Band gap
- Ti3Au: 0 eV
- La5Ti2CuS5O7: 1.9 eV
- calcium titanate: 3.5 eV
- Ti0.9532V0.0468O2: 3.12 eV
- Ti5S: 0 eV
- Ti0.993V0.007O2: 3.18 eV